SiHO0.14
Forbidden gap: 2.47 eV

YIr₂Si₂
Forbidden gap: 0 eV

Mn₅Si₃
Forbidden gap: 0 eV

molybdenum borosilicide
Forbidden gap: 0 eV